What is the bandgap of NaInS1.5Se0.5? It is about 2.89 eV. Ag2BaSnSe4 possesses a bandgap of approximately 1.42 eV. MoSe2 is a semiconductor whose bandgap is 1.1 eV. Another example is Sr2ZnCu2(SeO)2, with a bandgap of about 2.16 eV.